Li₃GaP₂ is known to have a band gap of around 2.18 eV.

Take the band gap of MnGa₂Se₄ to be about 2.5 eV.

RuGa₂ is a narrow-gap material. Its band gap is 0.42 eV.

InGaS₃ has a band gap of 2.73 eV.